Energy gap
- AgHgAsS3: 1.9 eV
- AgI (wurtzite): 3.0 eV